| Compound | Bandgap (eV) |
|---|---|
| LaOs4P12 | 0 |
| calcium lanthanum sulphide (CaLa2S4) | 2.7 |
| LaOCuSe | 2.8 |
| lanthanum gallium oxide | 4.4 |
| lanthanum(III) hydride (LaH3) | 1.87 |
| lanthanum iodide | 3.3 |